$E_g$(Fe(IO₃)₃) = 2.1 eV.

Take the forbidden gap of AgFeSe₂ to be approximately 0.23 eV.

KBiFe₂O₅ is a semiconductor with a forbidden gap of 1.6 eV.

SmFe₄P₁₂ is a metallic conductor, and has no forbidden gap.

FeSi₂ has a 0.85 eV forbidden gap.

YbFe₄Sb₁₂ is metallic, so its forbidden gap is 0 eV.

$E_g$(PrFeO₃) = 1.99 eV.

Fe₂As is a metallic conductor, and has no forbidden gap.

For Bi₃Fe, the forbidden gap is zero.

For Er₂Fe₃Si₅, the forbidden gap is zero.